Table 7. Bandgap of some solids
Material	$E_g$ (eV)
Li2SnTeO6	4.0
trilithium nitride	2.2